The band gap is 3.76 eV for Sn0.97Ni0.03O2 and 1.5 eV for BiAgOS.